Experimental results

formula	value (lab-measured) [degree]
MnBiO3 (C2/c, powder): Approximate magnetoelastic change of the monoclinic angle beta of BiMnO3 on ferromagnetic ordering below about 100 K, proportional to the square of the ordered Mn moment (negative means beta decreases)	-0.06